Going from Cu2SrSiS4 to Sr2CdTeO6, the band gap rises from 3.04 eV to 3.8 eV.